| Crystal | Energy gap (eV) |
|---|---|
| Nd4(GeS4)3 | 2.62 |
| LaPt2Ge2 | 0 |
| Tl2GeTe5 | 0.17 |
| ZrGe | 0 |
| Lu(FeGe)2 | 0 |
| Ge0.946Sn0.054 | 0.61 |